Values from experiment

- KF (Fm-3m, 4.2 K): static permittivity (lab-measured) 5.11
- Bi12SiO20 (I23, 295 K): static permittivity (lab-measured) 48.2
- Mg4Ta2O9 (P-3c1, powder): static permittivity (lab-measured) 11.5
- YInO3 (P63cm, 295 K): static permittivity (lab-measured) 10
- NaAgMoO4 (Fd-3m): static permittivity (lab-measured) 7.9
- CaAl4O7 (C2/c, powder): static permittivity (lab-measured) 8.45
- PbZr0.2Ti0.8O3 (P4mm, film, 100 nm, 293 K): static permittivity (lab-measured) 75
- KNaNb2O6 (Amm2, 90% dense, 295 K): static permittivity (lab-measured) 250
- Bi0.2Y0.8VO4 (I41/amd): static permittivity (lab-measured) 16.3
- Sc0.17Al0.83N (P63mc, wurtzite, along c, 300 K): static permittivity (lab-measured) 17
- Bi2Te3 (R-3m, along c, 15 K): static permittivity (lab-measured) 75
- SrZrO3 (Pnma, orthorhombic perovskite, 300 K): static permittivity (lab-measured) 32